PbSb is a metal (E_g = 0 eV).

K2Pb3C3O9F2 possesses a bandgap of approximately 4.32 eV.

Take the bandgap of PbBi2Se4 to be about 0.32 eV.

KPb2C2O6F is a wide-gap material with a bandgap of 3.9 eV.